Os2Sc is a metal, with no gap. Al2Sc has no gap: it is a metal. E_g(GdScS3) = 2.1 eV. LaScO3 is an insulator. Its gap is 6.0 eV. How wide is the gap in PrScO3? It's around 4.74 eV. The valence and conduction bands of ScCuS2 are separated by 2.05 eV.